thallium indium telluride
Band gap: 0.86 eV

potassium hexabromotellurate(IV) (K₂TeBr₆)
Band gap: 2.17 eV

Ba₅In₄Te₄S₇
Band gap: 2.13 eV

zirconium tritelluride
Band gap: 0 eV